Experimental results

Q: What saturation moment per atom has been measured for Sr0.8Ba0.2RuO3 (P4/mmm, 16 nm)?
A: 0.336 μB.

Task: give the experimental result for YFe2 (Fd-3m, 10 K).
Answer: saturation moment per atom 1 μB

Task: give the experimental result for ZrZn2 (Fd-3m).
Answer: saturation moment per atom 0.05667 μB

Q: What saturation moment per atom has been measured for GdNi1.2Fe1.8 (R-3m, 2 K)?
A: 0.7225 μB.